Consider barium calcium tungsten oxide, which has a gap of 3.6 eV. Take the gap of dimagnesium silicate to be around 8.7 eV. The accepted value for the gap of Al2SiO5 is 9.4 eV. What is the gap of LiVCuO4? It is 2.15 eV.